The band gap of Sr₂InO₃CuS is 2.29 eV.

KCeSiS₄ exhibits a band gap of about 2.68 eV.

Going from titanium trisulphide (TiS₃) to Tl₃Bi₃(PS₄)₄, the band gap rises from 1.07 eV to 1.88 eV.

The accepted value for the band gap of C₂₂H₂₂N₂O₂S₂ is about 2.73 eV.

For Li₆PS₅Cl, E_g = 3.88 eV.

C₃₀H₃₈N₂O₂S₂ is a semiconductor whose band gap is approximately 2.52 eV.

Ag₂GeS₃ (E_g = 1.98 eV) is a semiconductor.

Consider thulium sesquisulfide (Tm₂S₃), which has a band gap of approximately 2.43 eV.

MgYb₂S₄ has a band gap of approximately 2.5 eV.